For Al₄SiO₈, $E_g$ = 7.7 eV. How wide is the energy gap in DyCrO₃? It's about 3.28 eV.